compound & method & value [T per unit x] \\
\hline
Fe2O3 (R-3c, powder, 294 K): Slope of the 57Fe magnetic hyperfine field at 294 K (weakly ferromagnetic state) against the Al fraction x = Al/(Al+Fe), for x from 0 to 0.098; negative means the field falls from its 51.78 T at x = 0 as Al replaces Fe & experiment & -8.2 \\